| Material | E_g (eV) |
|---|---|
| lithium iron(III) pyrophosphate | 2.58 |
| UFe₂Ge₂ | 0 |
| iron diarsenide | 0.2 |
| Tm₂Fe₃Si₅ | 0 |
| LaFe₄Sb₁₂ | 0 |
| FeGeU | 0 |